Measurements on NdVO4 (I41/amd, powder, zircon type, along c, 303 to 1173 K) yield a linear thermal expansion coefficient of 10.3 10⁻⁶/K.
By experiment, one obtains for InI (Cmcm, along a, 298 to 498 K) a linear thermal expansion coefficient of 11 10⁻⁶/K.